For Li₂W₂O₇, the band gap is about 4.03 eV.

CsTi0.5W1.5O6 (E_g = 3.5 eV) is a wide-gap material.

Another example is Pb₂BO₃Br, with a band gap of around 3.33 eV.

The conduction band of Sr₂GaNbO₆ lies approximately 3.8 eV above its valence band.